SrSn(PO₄)₂ is a wide-gap material whose energy gap is about 3.76 eV. The valence and conduction bands of Sr₂ZnO₂Cl₂ are separated by 3.66 eV. The valence and conduction bands of SrTmCuS₃ are separated by approximately 2.57 eV. For strontium pyroantimonate (Sr₂Sb₂O₇), $E_g$ = 4.0 eV.